Reported measurements

Mo6PbS8 (R-3) | experimental | unit cell a = 9.198 Å, c = 11.442 Å, 18.63 Å³ per atom
Ca0.6Sr0.4TiGeO5 (P21/c, 298 K) | experimental | unit cell b = 8.956 Å
C6H5O5NS (P-1, 293 K) | experimental | unit cell 10.46 Å³ per atom
SrIr2B2 (Fddd) | experimental | unit cell a = 10.723 Å